Table 8. Band gap of some solids
Material	E_g (eV)
CeTiGe	0
CePdIn	0
cerium nickel borocarbide	0
Ce3Sb4Au3	0.07
Ce2Re3Si5	0
CePtSi3	0
CeZn	0
Ce2Rh3Si5	0
KCeSe4	1.59
cerium(III) telluride (Ce2Te3)	1.2